AgBi2 has a band gap of 0 eV. It is a metal. Eg(silver aluminum ditelluride) = 2.27 eV. PrAg2In has a band gap of 0 eV. It is a metal. AgSb0.3Bi2.7S5 is a semiconductor. Its band gap is 0.6 eV. Consider Ag0.5Ga0.5Ge0.5Se2, which has a band gap of 1.86 eV. The accepted value for the band gap of Ag6Ge10P12 is approximately 0.76 eV. Silver(I) sulfate (Eg = 3.86 eV) is a wide-gap material. How wide is the band gap in Ag0.65Bi0.45I2? It's 1.5 eV. Magnesium silver antimonide is a narrow-gap material whose band gap is 0.16 eV. AgPbSbS3 is a semiconductor with a band gap of approximately 1.5 eV.